Band gap
- Sr2IrO4: 0.62 eV
- K2Sn2S5: 2.36 eV
- KVO3: 3.1 eV
- KHg2: 0 eV